Laboratory data

Q: What Poisson's ratio has been measured for U3Si2 (P4/mbm, polycrystal, 98% dense)?
A: 0.185.

Task: give the experimental result for SnAu5 (R32).
Answer: Poisson's ratio 0.4

Task: give the experimental result for Ti3GeC2 (P63/mmc, 300 K).
Answer: Poisson's ratio 0.19

Q: What Poisson's ratio has been measured for CrN (Fm-3m, film)?
A: 0.22.

Q: What Poisson's ratio has been measured for SrO (Fm-3m)?
A: 0.235.

Q: What Poisson's ratio has been measured for ZrCo (Pm-3m, polycrystal)?
A: 0.338.

Q: What Poisson's ratio has been measured for CuInSe2 (I-42d, polycrystal, 295 K)?
A: 0.35.

Q: What Poisson's ratio has been measured for Mg2SiO4 (Pnma, 295 K)?
A: 0.241.

Task: give the experimental result for TiB2 (P6/mmm, polycrystal).
Answer: Poisson's ratio 0.11

Q: What Poisson's ratio has been measured for UN (Fm-3m, polycrystal, 92.2% dense)?
A: 0.256.

Q: What Poisson's ratio has been measured for CuO (C2/c, polycrystal)?
A: 0.31.

Q: What Poisson's ratio has been measured for Ho2O3 (Ia-3, polycrystal)?
A: 0.29.